Bandgap
- V2O5: 2.24 eV
- Mn2V2O7: 1.75 eV